SnPbO₃ ($E_g$ = 2.8 eV) is a semiconductor. The conduction band of iron chromite lies about 2.5 eV above its valence band. Pb₄(BO₃)₂SO₄ is known to have an energy gap of 3.65 eV. EuV₂BiO₈'s energy gap is 2.64 eV. The energy gap of Ba₃Lu₄O₉ is around 5.64 eV. SmHfO₂N and Bi₄B₂O₉ have energy gaps of 2.85 and 3.02 eV, respectively. The energy gap of Ti0.997V0.003O2 is 3.16 eV. Another example is cadmium tellurite (CdTeO₃), with an energy gap of approximately 3.9 eV. The energy gap in YVO₃ amounts to 1.7 eV.